Band gap
- Mn5Si3: 0 eV
- Mn2Au: 0 eV
- Li2MnSnSe4: 2.03 eV
- Li3SrMnN3: 1.11 eV
- Na2Te3Mo3O16: 2.95 eV
- Bi2MoO6: 2.7 eV